The gap is 0 eV for CaLiAu, 3.0 eV for LiBi4Nb3O14, 3.52 eV for Li2Ti6O13, 3.75 eV for Li2SrGeS4, 4.07 eV for Li2ZnGeS4, 0 eV for Hg3Li, 7.5 eV for Li2CO3, 2.5 eV for Li2ZnGeSe4, 2.31 eV for LiGaTe2 and 4.15 eV for LiGaS2.